Nb₂₁S₈ is a metal, with no energy gap.

The accepted value for the energy gap of CuNbN₂ is 1.3 eV.

SrNb₂O₆ has an energy gap of 4.18 eV.

For BaBi₂Nb₂O₉, $E_g$ = 3.3 eV.

The valence and conduction bands of Ag₂Nb₄O₁₁ are separated by approximately 3.1 eV.

Nb₂B₅ is metallic, so its energy gap is 0 eV.

Consider Nb0.78Ta0.22CuO3, which has an energy gap of around 1.97 eV.

SrBi₂Nb₂O₉ possesses an energy gap of about 3.43 eV.

What is the energy gap of LiNb₃O₈? It is 3.71 eV.

NaF exhibits an energy gap of 11.5 eV.